ZnCd2Se3 and CsYbZnS3 have band gaps of 1.99 and 2.61 eV, respectively.